Eg(Sr2ZnSn2OS6) = 3.52 eV. Sr0.95La0.05TiO3 is characterized by a band gap of 3.02 eV. Sr0.98Ba0.02SnO3 exhibits a band gap of 3.97 eV. The band gap of Sr2Nb2O7 is about 3.9 eV. For NpRh2Sn, the band gap is zero. CsSnCl0.3Br2.7 is a semiconductor. Its band gap is 1.87 eV. URuSn has a band gap of 0 eV. It is a metal. With a band gap of 3.1 eV, Na2ZnSnS4 is a wide-gap material. The conduction band of TaIrSn lies around 2.4 eV above its valence band. With a band gap of around 2.75 eV, Bi2Sn2O7 is a semiconductor.